Band gap
- Ti0.875V0.125O2: 2.59 eV
- MoH2Te2O8: 3.39 eV